Band-gap energy
- EuErCuSe3: 1.79 eV
- TlFeSe2: 0.68 eV
- Al0.08In1.92Se3: 1.8 eV
- Na2ZnSe2: 2.9 eV